Some typical values of the band gap are 3.0 eV for Lu0.5Tb0.5VO4, 3.87 eV for trilithium vanadate, 2.29 eV for nickel orthovanadate (Ni3V2O8) and 1.8 eV for BiMnVO5.